What is the band gap of La₃NbO₇? It is about 3.9 eV.

LaCu₆ has a band gap of 0 eV. It is a metal.

The conduction band of LaOMnAs lies 1.07 eV above its valence band.

The band gap of LaRu₂ is 0 eV, as it is metallic.

The band gap of CoLa₃ is 0 eV, as it is metallic.

Lanthanum tribromide (LaBr₃) has a band gap of 5.3 eV.

The valence and conduction bands of ZnLa₂Se₄ are separated by 1.86 eV.

The band gap in lanthanum scandate amounts to around 6.0 eV.

For LaNi₂Cu₃, the band gap is zero.

Lanthanum fluoride sulfide is a semiconductor with a band gap of 2.8 eV.